| Compound | Band gap (eV) |
|---|---|
| In8S2.82Te12.18 | 1.12 |
| ThPS | 0 |
| CsCuCe2S6 | 2.0 |
| Cu2ZnGeS4 (orthorhombic) | 2.1 |
| RbCuZrS3 | 1.44 |
| CsAgTeS3 | 2.4 |